Table 2. Band gap of some solids
Material	$E_g$ (eV)
YbCuAl	0
Cu1.92Zn0.98Ge0.18Si0.85Se4	1.95